For nickel hexathiohypodiphosphate (NiPS3), the bandgap is about 1.6 eV. YbNi4As2 is a metallic conductor, and has no bandgap. Consider lithium nickel phosphate (LiNiPO4), which has a bandgap of about 5.1 eV. The bandgap in Sr2Ni0.8Zn0.2TeO6 amounts to about 3.76 eV. U3Bi4Ni3 is known to have a bandgap of around 0.1 eV. Nickel orthovanadate (Ni3V2O8) is characterized by a bandgap of around 2.29 eV.